Some typical values of the band gap are 0 eV for LaRh₅, 0 eV for Ce₂Ge₅Rh₃, 0 eV for Rh₅Y, 2.2 eV for LuRhO₃, 0 eV for GeRh and 0 eV for RhTa.